Bi₂InTaO₇ has an energy gap of 2.81 eV. The energy gap of Pb₂VO₂(SeO₃)₂Cl is 2.41 eV. The accepted value for the energy gap of Li₂SrTa₂O₇ is around 3.9 eV. Zirconium pyrovanadate has an energy gap of about 2.05 eV. The accepted value for the energy gap of Nb0.78Ta0.22CuO3 is 1.97 eV. The conduction band of Pb0.4Ca0.3Sr0.3MoO4 lies approximately 3.4 eV above its valence band. How wide is the energy gap in Gd₄Ti(SeO)₄? It's 0.38 eV. Potassium chlorate (KClO₃) is known to have an energy gap of around 8.0 eV. The valence and conduction bands of STO (SrTiO₃) are separated by around 3.2 eV. The conduction band of uranous oxide lies 2.1 eV above its valence band.